Measured properties

Measurements on C8H6CrO4 (P-1, 137 K) yield a unit cell of a = 6.401 Å, b = 6.767 Å, c = 11.064 Å.

Measurements on Hg3Te2Br2 (I213) yield a unit cell of a = 9.53 Å.

Measurements on C12H18N4O6U (P-1, 173 K) yield a unit cell of 9.92 Å³ per atom.

Measurements on Ba2EuCl7 (P21/c, 293 K) yield a unit cell of 28.01 Å³ per atom.